W3Si is metallic, so its bandgap is 0 eV. Ba2Si5N8 is a wide-gap material with a bandgap of around 4.43 eV.